V3Sb2 has a band gap of 0 eV. It is a metal. V3Ni is a metal (E_g = 0 eV). The conduction band of FeVO4 lies about 2.1 eV above its valence band. Sr2V2O7 is characterized by a band gap of 2.97 eV.